Magnesium telluride has an energy gap of about 3.5 eV. K2Mg0.5Zn2.5Se4 has an energy gap of 3.06 eV. The accepted value for the energy gap of magnesium germanide is around 0.54 eV. Magnesium tantalate (MgTa2O6)'s energy gap is approximately 4.28 eV. The energy gap of Mg3Sb1.1Bi0.9 is 0.24 eV. What is the energy gap of LuRh5? It has none, as it is a metal. The conduction band of lutetium phosphate lies around 8.27 eV above its valence band. LuCo2 has no energy gap: it is a metal. Lu0.5Yb0.5VO4 is a wide-gap material whose energy gap is approximately 3.66 eV. Lu(FeGe)2 is a metal (Eg = 0 eV).